K4GeP4S12
Energy gap: 3.0 eV

Rb3Ti3P5O20
Energy gap: 3.54 eV

V2PO5
Energy gap: 0.48 eV

Sn3PO4F3
Energy gap: 4.31 eV

CuGe2P3
Energy gap: 0.9 eV

P (black)
Energy gap: 0.3 eV